Bi0.3Sb1.7Te3
Band gap: 0.2 eV

Eu(MgBi)2
Band gap: 0.3 eV

BiOBr0.375I0.625
Band gap: 1.76 eV

Rb3Bi2Br9
Band gap: 2.62 eV

U3Bi4Ni3
Band gap: 0.1 eV

PbBiO2Br
Band gap: 2.47 eV

KBiS2 (alloy)
Band gap: 1.23 eV

Rh3Bi14
Band gap: 0 eV

Bi2O2(BO2(OH))
Band gap: 2.85 eV

CoBi3
Band gap: 0 eV